MgO (Fm-3m, powder): Molar volume reached at x = 1 by the straight line fitted to measured volumes of rock-salt Mg1-xZnxO (x about 0.3 to 0.75); the line starts from 11.245 cm3/mol for pure MgO, so Zn expands the lattice | experimental | value 11.79 cm3/mol